The band gap in Cu6Si6O18 amounts to 3.52 eV.

The band gap of Ba3Sc2Cu2S2O5 is approximately 3.27 eV.